The band gap in Na₂ZnSe₂ amounts to 2.9 eV.

Na₃InP₂ is characterized by a band gap of around 1.37 eV.

Take the band gap of NaInO₂ to be approximately 3.9 eV.

NaSnP ($E_g$ = 0.95 eV) is a semiconductor.

Na₂ZnSn₂S₆ exhibits a band gap of 2.71 eV.

NaBi(WO₄)₂ possesses a band gap of 3.47 eV.

The band gap in Rb₃Na(MoO₄)₂ amounts to 4.84 eV.

Another example is Sr₂Si₅N₈, with a band gap of 4.68 eV.

The accepted value for the band gap of Sn₃N₄ is around 1.55 eV.

Consider SrTiN₂, which has a band gap of about 1.63 eV.